Reported measurements

compound, source, ordered moment [μB]
"TbMnSi (P4/nmm, powder, for Mn, 2 K)", lab-measured, 2.2
"Fe4Mn1Si3 (P63/mcm, powder, for Fe, 77 K)", lab-measured, 1
"URhGe (Pnma, orthorhombic Pnma, for U)", lab-measured, 0.42
"Mn5O8 (C2/m, give or take 0.2, the largest of three sites, at 9 K, by neutron diffraction, on a powder, for Mn)", lab-measured, 3.8
"Bi0.85Sr0.15FeO2.925 (R3c, for Fe, 300 K)", lab-measured, 4.06
"LaMnFeGe2 (I4/mmm, for Mn, 2 K)", lab-measured, 2.76
"Mn3B4 (Immm, the larger of two Mn sites' saturated moments, by neutron diffraction, for Mn)", lab-measured, 2.92
"NiTeO3 (Pnma, powder, for Ni, along b, 2.5 K)", lab-measured, 1.88
"CsNiCl3 (P63/mmc, extrapolated to 0 K, for Ni)", lab-measured, 1.05
"NaOsO3 (Pnma, perovskite, for Os)", lab-measured, 1
"AgNiO2 (P6322, powder, 2H hexagonal, charge-ordered sqrt3 x sqrt3 cell, for Ni, 4 K)", lab-measured, 1.522
"Sr2FeO4 (I4/mmm, powder, for Fe, 1.8 K)", lab-measured, 2.65
"ErPd2Si2 (I4/mmm, for Er)", lab-measured, 8.2
"Sr3ZnRhO6 (R-3c, by neutron diffraction, on a powder, for Rh)", lab-measured, 0.7
"CaSr2Fe2O5Cu2S2 (I4/mmm, for Fe, 1.5 K)", lab-measured, 3.068
"Fe3P (I-4, for Fe)", lab-measured, 1.83
"CaCu2O3 (Pmmn, for Cu)", lab-measured, 0.2
"Ca4FeN4 (Ibca, powder, orthorhombic Ibca, for Fe, 1.5 K)", lab-measured, 1.92
"NpIr2 (Fd-3m, polycrystal, for Np)", lab-measured, 0.6
"Ca4IrO6 (R-3c, powder, for Ir, 4 K)", lab-measured, 0.42
"Cr2NiS4 (C2/m, powder, for Ni, 1.8 K)", lab-measured, 1.36
"MnAu2 (I4/mmm, for Mn)", lab-measured, 3.5
"LaCrGe3 (P63/mmc, by neutron diffraction, for Cr)", lab-measured, 1.22
"HoSnPt (P-62m, at 1.9 K, by neutron diffraction, for Ho)", lab-measured, 8
"CaTi4(FeO4)3 (Im-3, powder, for Fe, 1.5 K)", lab-measured, 3.78
"UNi2Si2 (I4/mmm, for U)", lab-measured, 2.7
"La2NiO4 (P42/ncm, roughly, for Ni)", lab-measured, 1.7
"Sm2Ti2O7 (Fd-3m, cubic pyrochlore, for Sm)", lab-measured, 0.44
"Ca2CuO3 (Immm, quasi one-dimensional corner-sharing Cu-O chain structure, for Cu)", lab-measured, 0.09
"Sr2YRuO6 (P21/c, powder, for Ru, 4.2 K)", lab-measured, 1.85
"NaCoF3 (Pnma, powder, for Co, 4 K)", lab-measured, 2.89
"Fe4N (Pm-3m, film, cubic antiperovskite, for Fe)", lab-measured, 2.4